C7H5ClO3 (P21/c, 120 K) was studied experimentally, and its unit cell equals a = 3.724 Å, b = 14.418 Å, c = 12.916 Å.

Cs2NaScCl6 (Fm-3m, powder) was studied experimentally, and its unit cell equals a = 10.488 Å.

As measured, CuInCr4Se8 (F-43m, powder, cubic breathing-pyrochlore spinel, Cu/In ordered, 150 K) is found to have a unit cell of a = 10.555 Å.

C5H3AgO3S (P-1, 293 K) was studied experimentally, and its unit cell equals 10.92 Å³ per atom.

As measured, LaCdPO (P4/nmm) is found to have a unit cell of c = 9.067 Å.

Cs3Sb2Br2.5I6.5 (P-3m1) was studied experimentally, and its unit cell equals a = 8.304 Å, c = 10.164 Å.

As measured, C14H10 (P21, powder) is found to have a unit cell of a = 8.458 Å, b = 6.164 Å, c = 9.482 Å.

As measured, EuCuSF (P4/nmm) is found to have a unit cell of a = 3.949 Å, c = 8.642 Å, 16.85 Å³ per atom.